Band gap
- CuAlGaO4: 1.87 eV
- Sr2ZnMoO6: 2.7 eV
- K0.5Bi0.5TiO3: 3.01 eV
- CsNdNb2O7: 3.64 eV
- SrGeOS2: 3.9 eV
- dysprosium orthovanadate (DyVO4): 3.72 eV